| Compound | Band gap (eV) |
|---|---|
| Mg2SiO4 | 8.7 |
| BiOBr0.125I0.875 | 1.75 |
| La5Cu6O4S7 | 2.0 |
| CaMnGe2O6 | 3.44 |
| ScCuCa0.03O2 | 3.9 |
| Li0.016Ni0.984O | 3.85 |